Values from experiment

composition & method & unit cell \\
\hline
HfPd2Al (Fm-3m, polycrystal) & experiment & a = 6.376 Å \\
Tm(OH)3 (P63/m) & experiment & a = 6.221 Å, c = 3.503 Å \\
Pr2MgNi2 (P4/mbm) & experiment & a = 7.544 Å \\
Li7Sn3 (P21/m) & experiment & 18.36 Å³ per atom \\
CaNbO2N (Pnma) & experiment & a = 5.641 Å, b = 7.907 Å, c = 5.555 Å \\
Ca6BiPbN2 (Pm-3m) & experiment & a = 4.925 Å \\
LaNbO4 (C2/c) & experiment & b = 11.523 Å \\
C8H24N6NiO4 (P-1, 296.2 K) & experiment & a = 6.952 Å, b = 8.909 Å, c = 6.531 Å \\
Sr(AlSi)2 (P-3m1, 90 K) & experiment & a = 4.183 Å, c = 7.41 Å \\
CaGdAlO4 (I4/mmm) & experiment & a = 3.661 Å, c = 11.986 Å \\
CsFeBP3O11 (Pnma, 293 K) & experiment & a = 8.537 Å, b = 12.783 Å, c = 8.335 Å, 13.38 Å³ per atom \\
Ag (Fm-3m, polycrystal) & experiment & a = 4.092 Å \\